V₄O₇
Energy gap: 0.15 eV

Sr₃V₂O₈
Energy gap: 3.75 eV

YbV₂BiO₈
Energy gap: 2.6 eV

Zn₃Pb₃TeV₂O₁₄
Energy gap: 3.68 eV

Cu₂V₂O₇
Energy gap: 2.2 eV

V
Energy gap: 0 eV

Na₃VS₄
Energy gap: 2.1 eV

Ba₂V₂O₇
Energy gap: 3.09 eV

FeVO₄
Energy gap: 2.1 eV

OsV₃
Energy gap: 0 eV